AuZn is a metal ($E_g$ = 0 eV).

For zinc monoarsenide (ZnAs), $E_g$ = 0.9 eV.

ZnSc2S2.8Se1.2 is a semiconductor with a bandgap of about 1.83 eV.

Take the bandgap of zinc telluride (ZnTe) to be 2.26 eV.

It takes 3.03 eV to lift an electron across the bandgap of Bi2ZnOB2O6.

Zn5In2S8 is a semiconductor. Its bandgap is 2.84 eV.